Experimental results

composition, source, elastic constant C11 [GPa]
"CaO (Fm-3m, 298 K)", experimental, 226.2
Li (Im-3m), experimental, 13.4
"C (Fd-3m, 300 K)", experimental, 1079
"NbP (I41md, tetragonal non-centrosymmetric, 77 K)", experimental, 350